Consider Li2SrSiS4, which has a gap of 3.94 eV.

The conduction band of SiP2 lies 2.0 eV above its valence band.

The valence and conduction bands of Ca2Si are separated by 0.9 eV.

CeMo2Si2C has a gap of 0 eV. It is a metal.

VSi2 is metallic, so its gap is 0 eV.

Going from Cu2PbSiS4 to Os2Si3, the gap rises from 1.69 eV to 2.3 eV.

Another example is Ce6Si4S17, with a gap of 2.56 eV.

K2SiF6 exhibits a gap of 9.6 eV.

Be3Al2Si6O18 is an insulator with a gap of around 8.9 eV.